Values from experiment

## SiC (P63mc, 6-layer polytype): Photon energy of the lowest Nb-related below-gap photoluminescence line (Nb0) at low temperature in 6H-SiC holding about 3e16 Nb atoms per cm3. It is assigned to an exciton bound to Nb on a Si site next to a carbon vacancy; it is a defect transition, not the band gap
Experimental results
value: 1360.6 meV

## GaSb (F-43m): Ionization energy (level above the valence-band maximum) of the native acceptor that the authors attribute to the Ga-on-Sb antisite in undoped GaSb
Experimental results
value: 32 meV

## CdSe (P63mc, film): Energy by which the photoluminescence band attributed to the Se vacancy lies below the band gap (band gap minus emission peak energy), fitted over temperature
Experimental results
value: 447 meV

## Cr4InCuSe8 (F-43m, powder): Nearest-neighbour Cr-Cr exchange J1' in CuInCr4Se8, the stronger of the couplings on the two kinds of Cr4 tetrahedra, fitted to measured diffuse neutron scattering (H = sum over bonds of J Si.Sj; negative is ferromagnetic; uncertainty 0.3 meV)
Experimental results
value: -5.4 meV

## GaSe (R3m): Acceptor ionisation energy (level above the valence-band top, positive = into the gap) in p-GaSe doped with 1 at.% Mn, from the thermal activation of the hole concentration; the lattice site of Mn is not stated
Experimental results
value: 340 meV

## ZnTe (F-43m, film): Binding energy of the in-gap centre that iodine doping creates in ZnTe (emission band at 2.22 eV), assigned to a zinc-vacancy-iodine complex and not to the isolated iodine donor
Experimental results
value: 170 meV

## FeSi (P213): Energy of the resonance vibration of heavy Os impurities in FeSi with 2% of the Fe replaced by Os, seen at the zone centre at both 100 and 300 K (approximate; the host's lowest zone-centre optical modes lie above 23 meV)
Experimental results
value: 17 meV

## Si (Fd-3m): Depth below the conduction-band minimum of the (0/-) acceptor level of oxygen on a silicon vacancy (off-centre substitutional O, the VO or A centre); dilute limit
Experimental results
value: 170 meV